The band gap is 0.27 eV for Mg3Sb1.4Bi0.6, 0.3 eV for Sb2Te3, 4.24 eV for ScV0.1P0.9O4 and 2.24 eV for SrScCuS3.